The band gap is 1.26 eV for Eu₄O₄Se₃, 1.72 eV for Cu₂BaSnSe₄, 1.2 eV for Sb₂Se₃, 1.89 eV for Ga0.85In0.15Se, 0 eV for SmMo₆Se₈, 3.4 eV for K₂ZnSe₂, 0.25 eV for BaFe₂Se₃, 1.86 eV for Tl₆SeI₄, 0.27 eV for PbSe and 1.69 eV for In1.6Ga0.4HgSe4.